The band gap in iron diselenide amounts to 0.9 eV. Cs2FeP2Se6 has a 2.02 eV band gap.